LiF (Fm-3m, (100) face, 77 K): Surface energy of the bare LiF (100) face: energy cost per unit area of new surface made by cleaving a bulk crystal (thick-film limit) at -196 °C by measurement -> value 340 erg/cm2